The gap in InGaZn9O12 amounts to around 3.02 eV. Cd3In2Te6 is characterized by a gap of about 1.16 eV.